Sr₂MgSi₂O₇
Bandgap: 7.0 eV

HgMg₂
Bandgap: 0 eV

Mg₃(VO₄)₂
Bandgap: 3.85 eV

MgSe
Bandgap: 4.05 eV